Values from experiment

[experimental] La2Sn2O7 (Fd-3m, for ¹⁷O, at the site where it is larger, at room temperature, by magic-angle-spinning NMR, on a powder, for O): quadrupole coupling = 3.3 MHz